AgPbSbS3 has a forbidden gap of about 1.5 eV. AgI (wurtzite) (E_g = 3.0 eV) is a semiconductor. The accepted value for the forbidden gap of CsAgSe4 is about 1.63 eV. With a forbidden gap of 3.12 eV, NbAgSe2O7 is a wide-gap material.